| Crystal | Band-gap energy (eV) |
|---|---|
| LuPd3 | 0 |
| LiLuF4 | 11.0 |
| LuCo3B2 | 0 |
| Ir2Lu | 0 |
| LuGa5Co | 0 |
| LuAl3 | 0 |
| LuNiAl | 0 |
| LuGa3 | 0 |
| B4LuRu4 | 0 |
| Lu2EuSe4 | 1.7 |